Reported measurements

BaFeO3 (Pm-3m, powder): Approximate Co fraction x in cubic perovskite BaFe1-xCoxO3 (about 2% of Fe replaced by Co) that is enough to turn the low-temperature helical spin order of undoped BaFeO3 into fully ferromagnetic order | measured | value 0.02 Co fraction x of the Fe sites